formula, source, value [eV]
"AlCuTe2 (I-42d, 295 K): Band-gap bowing parameter of CuAl(x)In(1-x)Te2 at 295 K: the x² coefficient in Eg = 0.97 + 0.59x + 0.50x² eV, which describes gaps measured from x = 0 to 1 (x is the Al fraction). Replacing Al by In lowers the gap; positive bowing means the gap lies below the straight line between CuAlTe2 and CuInTe2", measured, 0.5
"Co (P63/mmc, surface, (0001) face, hcp, 300 K): work function increase upon CO adsorption relative to clean surface", measured, 0.75
"WS2 (R3m): Depth below the conduction band minimum of the electron trap assigned (by comparison with DFT) to the S vacancy's 0/-1 charge transition in bulk WS2 of the 2H polytype, as a thermal activation energy (positive = below the band edge)", measured, 0.33
"ZnO (P63mc, film): Band-gap bowing parameter b of wurtzite ZnO1-xSx, from films with x = 0 to 0.18, in Eg(x) = (1-x)Eg(ZnO) + x Eg(ZnS) - b x(1-x); positive b means the gap lies below the straight line between ZnO and ZnS", measured, 2.91